What is the bandgap of Y2NiMnO6? It is around 1.68 eV.

Consider Sr2MnGe2OS6, which has a bandgap of 3.2 eV.

Mn(BiTe2)2 exhibits a bandgap of approximately 0.17 eV.

La2MnNiO6 has a wider bandgap (1.4 eV) than YMn2O5 (1.21 eV).

The conduction band of MnC2(SN)2 lies 4.2 eV above its valence band.

For MnP4 (C2/c), $E_g$ = 0.28 eV.

For MnTa4S8, the bandgap is zero.

For MnCN2, $E_g$ = 3.4 eV.

TbMn2O5 has a bandgap of approximately 1.4 eV.